[measured] ErCrO4 (I41/a, from the heat capacity, on a powder, at low temperature): magnetic order = antiferromagnetic
[measured] TbCrO4 (I41/a, of both Tb and Cr, k = (0, 0, 0), at 2 K, by neutron diffraction): magnetic order = antiferromagnetic
[measured] GdNi4Ga (P6/mmm, powder, hexagonal CaCu5 type): magnetic order = ferromagnetic
[measured] Ba2YIrO6 (Fm-3m, down to 0.3 K, by muon spin rotation, on crushed single crystals): magnetic order = none